Some typical values of the band gap are 3.5 eV for hafnium nitride chloride (HfNCl), 0 eV for Hf0.75Nb0.25, 1.02 eV for hafnium triselenide (HfSe3) and 0.22 eV for Hf3Co(CuS4)2.